When Au2S (Pn-3m, 298.15 K) is measured, the standard entropy is 128 J/(mol K).
Researchers measured MnS2 (Pa-3, 298.15 K) and found that its standard entropy is 100 J/(mol K).
Researchers measured PbO (Pbcm, 298.15 K) and found that its standard entropy is 69 J/(mol K).
When Mn2O3 (Pbca, 298.15 K) is measured, the standard entropy is 114 J/(mol K).
Researchers measured SnO2 (P42/mnm, 298.15 K) and found that its standard entropy is 52 J/(mol K).
When Cs3Na(MoO4)2 (P-3m1, powder, glaserite type, 298 K) is measured, the standard entropy is 467 J/(mol K).
Researchers measured GaHO2 (Pnma, 298.15 K) and found that its standard entropy is 52 J/(mol K).
When Na2ZrO3 (C2/c, powder, 298.15 K) is measured, the standard entropy is 126 J/(mol K).